Forbidden gap
- Zn₂In₂O₅: 2.9 eV
- Sr(ZnSb)₂: 0.27 eV
- Ru₂UZn₂₀: 0 eV
- Sr2Ni0.8Zn0.2TeO6: 3.76 eV
- ZnCr₂Se₄: 1.28 eV
- LaZn₁₁: 0 eV